ThBe₁₃
Band gap: 0 eV

RhTh
Band gap: 0 eV

ThPS
Band gap: 0 eV

AgTh₂
Band gap: 0 eV

Cs₂TiI₆
Band gap: 1.02 eV

Ti0.25Zr0.75
Band gap: 0 eV

Er₂Ti₂S₂O₅
Band gap: 1.94 eV

Ti₄MnBi₂
Band gap: 0 eV

TiO₂ (rutile)
Band gap: 3.0 eV

Ti₃Au
Band gap: 0 eV